{"formula": "P (Cmce, few layer, orthorhombic black phosphorus): strain coefficient (not pressure) of Ag2 Raman mode, uniaxial tensile strain along zigzag", "source": "lab-measured", "value [cm-1/%]": -1.21}
{"formula": "P (Cmce, few layer, orthorhombic black phosphorus (A17), 300 K): uniaxial strain coefficient (not pressure) of second Ag mode, tensile strain 34 deg from armchair", "source": "lab-measured", "value [cm-1/%]": -0.5}
{"formula": "P (Cmce, few layer, black phosphorus (orthorhombic, puckered layers)): uniaxial strain coefficient (not pressure), Ag2, zigzag compressive, magnitude", "source": "lab-measured", "value [cm-1/%]": 2.22}
{"formula": "C (P63/mmc, monolayer, graphene monolayer): 2D band lower-frequency component, shift rate per % uniaxial tensile strain (flake F1)", "source": "lab-measured", "value [cm-1/%]": -46.8}
{"formula": "P (Cmce, few layer, black phosphorus (orthorhombic, puckered layers)): uniaxial strain coefficient (not pressure), B2g, zigzag tensile, magnitude", "source": "lab-measured", "value [cm-1/%]": 5.46}
{"formula": "C (P63/mmc, monolayer, graphene monolayer): G+ mode shift rate per % uniaxial tensile strain (not pressure)", "source": "lab-measured", "value [cm-1/%]": -9.6}
{"formula": "C (P63/mmc, graphite): uniaxial tensile strain coefficient of the 2D1 component", "source": "lab-measured", "value [cm-1/%]": -53.4}
{"formula": "C (P63/mmc, monolayer, monolayer graphene): uniaxial strain coefficient (not pressure) of G+ (E2g component perpendicular to strain), tension", "source": "lab-measured", "value [cm-1/%]": -9.6}